Band-gap energy
- gallium orthotantalate: 4.61 eV
- La₃WO₆Cl₃: 3.84 eV
- bismuth manganite (BiMnO₃): 0.9 eV
- Y₄Ti(SeO)₄: 0.32 eV
- beryllium oxide (BeO): 10.6 eV
- PbTa₄O₁₁: 3.8 eV